Experimental results

compound & method & refractive index \\
\hline
SrClF (P4/nmm, at 589 nm, along c) & experiment & 1.63 \\
CaCO3 (R-3c, at 486 nm, in the basal plane) & experiment & 1.6678 \\
Na6S2O8FCl (Fm-3m, at 589 nm) & experiment & 1.455 \\
Li3PO4 (Pmn21, at 589 nm, greatest principal value) & experiment & 1.567 \\